ytterbium monotelluride
Gap: 1.8 eV

Hg2TeBr3
Gap: 2.03 eV

Cd0.9Be0.1Te
Gap: 1.72 eV

tellurium (Te)
Gap: 0.33 eV